Experimental results

Q: What unit cell has been measured for Ti3O5 (C2/m, powder, beta, monoclinic)?
A: a = 9.75 Å, b = 3.8 Å, c = 9.44 Å.